CdTe (F-43m, zincblende, 14 K): linear coefficient of direct excitonic gap, from second-order fit by measurement -> value 7.85 meV/kbar
WSe2 (P63/mmc, 2H, 300 K): B transition, direct at K by measurement -> value 5 meV/kbar
ZnS (F-43m): Hydrostatic pressure coefficient dEg/dP of the direct (Gamma to Gamma) band gap of zinc-blende ZnS; positive means the gap widens under pressure by measurement -> value 6.4 meV/kbar